The conduction band of BaBiClO2 lies about 3.71 eV above its valence band.

For caesium antimony chloride, Eg = 3.0 eV.

Going from Cs4CuSb2Cl12 to Cs3Bi2Br4.48Cl4.52, the energy gap rises from 1.0 eV to 2.78 eV.